Laboratory data

composition	unit cell (experimental)
Ba0.704Eu0.297Ti1.00O2.87 (Pm-3m)	a = 3.98 Å
Gd2FeCoO6 (Pnma)	c = 5.29 Å